Bandgap
- Ag₆PS₅Cl: 2.01 eV
- Ag₅IO₆: 1.4 eV
- Ag₈GeTe₆: 0.43 eV
- Ag₂CrO₄: 1.8 eV
- BiAgOS: 1.5 eV
- Ag₂ZnSiS₄: 3.28 eV
- MgAgSb: 0.16 eV
- AgIn0.95Sn0.05O2: 2.05 eV
- AgTe: 0.73 eV
- Cs1.96K0.04AgBiBr6: 1.75 eV